Band gap
- RbCdCO₃F: 5.35 eV
- Zn0.1Cd0.9Te0.1S0.9: 2.16 eV
- cadmium osmate: 0.08 eV
- cadmium germanium diarsenide (CdGeAs₂): 0.53 eV